Table 3. Gap of some solids
Material	$E_g$ (eV)
CsInSn2Se6	1.78
Cs2NaFeCl6	2.07
CsNiI3	1.47
CsLa2Ti2NbO10	3.85